Another example is Ba2NiWO6, with a band gap of 3.2 eV. CsHf0.5W1.5O6 is known to have a band gap of around 3.5 eV. WSe2's band gap is about 1.2 eV. The valence and conduction bands of NaBiMo1.5W0.5O8 are separated by about 3.13 eV. What is the band gap of Na2W4O13? It is 3.1 eV. RuW has a band gap of 0 eV. It is a metal.